| Material | Band-gap energy (eV) |
|---|---|
| WP2 | 0 |
| LiMgP | 2.43 |